The energy gap of HfS0.8Se1.2 is 1.54 eV.

How wide is the energy gap in hafnium(IV) selenide? It's around 1.13 eV.

Consider NaHfCuS3, which has an energy gap of 1.5 eV.

Hf3SeS5 ($E_g$ = 1.73 eV) is a semiconductor.